Experimental results

Q: What optical gap has been measured for KBiS2 (R-3m, at room temperature, by diffuse reflectance, on a powder)?
A: 1.55 eV.

Task: give the experimental result for TiS3 (P21/m, at an unstated temperature, from the photocurrent's spectrum, on interconnected ribbons).
Answer: optical gap 1.07 eV

Q: What optical gap has been measured for Cs2TeCl6 (Fm-3m, powder, UV-vis absorption, 300 K)?
A: 3.15 eV.

Task: give the experimental result for Sn0.99Pt0.01O2 (P42/mnm, nanostructure, UV-vis absorption).
Answer: optical gap 3.3 eV

Task: give the experimental result for MoSe1.44Te0.56 (P63/mmc, 1 layer, photoluminescence).
Answer: optical gap 1.42 eV

Q: What optical gap has been measured for KAg2PS4 (I-42m, at an unstated temperature, from a Tauc plot)?
A: 2.92 eV.

Task: give the experimental result for Cs2TeBr6 (Fm-3m, powder, absorption edge).
Answer: optical gap 1.9 eV

Q: What optical gap has been measured for K2TeI6 (P21/c, optical)?
A: 1.38 eV.

Q: What optical gap has been measured for Hg3(SI)2 (Imma, taken as an indirect gap, at 298 K, by diffuse reflectance)?
A: 2.25 eV.

Task: give the experimental result for Cd0.8Zn0.2O (Fm-3m, film, Optical gap).
Answer: optical gap 2.52 eV

Q: What optical gap has been measured for SnO1.976Cl0.024 (P42/mnm, film, UV-vis)?
A: 3.93 eV.

Task: give the experimental result for Ba2Mg(BO2)6 (R-3, UV transmission cut-off).
Answer: optical gap 6.97 eV

Task: give the experimental result for Li2In2GeSe6 (Cc, at an unstated temperature).
Answer: optical gap 2.3 eV

Task: give the experimental result for Sn0.8Al0.2O2 (P42/mnm, nanostructure, UV-vis absorption).
Answer: optical gap 4.53 eV

Q: What optical gap has been measured for InN (F-43m, film, spectroscopic ellipsometry)?
A: 0.89 eV.

Q: What optical gap has been measured for Ti0.955Ta0.045O2 (I41/amd, film, spectroscopic ellipsometry)?
A: 3.46 eV.

Q: What optical gap has been measured for Cu1.8Se (Fm-3m, film, optical absorption)?
A: 2.2 eV.

Q: What optical gap has been measured for In1.8W0.2O3 (Ia-3, film, UV-visible transmission)?
A: 3.59 eV.

Q: What optical gap has been measured for LiNiPO4 (Pnma, powder, main absorption edge in diffuse reflectance)?
A: 5.1 eV.

Task: give the experimental result for Bi3ClO4 (C2/c, at an unstated temperature, on a powder).
Answer: optical gap 2.79 eV

Q: What optical gap has been measured for WS0.4Se1.6 (P63/mmc, 1 layer, micro-photoluminescence peak)?
A: 1.7 eV.

Task: give the experimental result for BiTeCl (P63mc, infrared transmission onset, 300 K).
Answer: optical gap 0.72 eV

Q: What optical gap has been measured for SbSeI (Pnma, from a Tauc plot for direct transitions, at an unstated temperature, by diffuse reflectance, on a powder)?
A: 1.7 eV.

Q: What optical gap has been measured for Cs2TeI6 (Fm-3m, optical)?
A: 1.52 eV.

Q: What optical gap has been measured for ZnIn2S4 (P63mc, few layer, 2 layers, hexagonal layered, optical absorption)?
A: 2.98 eV.

Task: give the experimental result for CuBr (F-43m, film, spectroscopic ellipsometry, 300 K).
Answer: optical gap 3.03 eV

Task: give the experimental result for PbTe0.9988I0.0012 (Fm-3m, diffuse reflectance (DRIFTS), 295 K).
Answer: optical gap 0.32 eV

Task: give the experimental result for In1.85Zn0.15O3 (Ia-3, nanostructure, UV-visible absorption).
Answer: optical gap 3.93 eV

Q: What optical gap has been measured for CdO (Fm-3m, film, UV-VIS absorption)?
A: 2.58 eV.

Task: give the experimental result for P2Pd3S8 (P-3m1, roughly, at 300 K, from a Tauc plot of transmittance, on an exfoliated single crystal).
Answer: optical gap 2.0 eV

Task: give the experimental result for Si4P4Ru (P1, at an unstated temperature, by diffuse reflectance).
Answer: optical gap 1.9 eV

Q: What optical gap has been measured for CrSBr (Pmmn, exciton resonance from polarised reflectance, 295 K)?
A: 1.34 eV.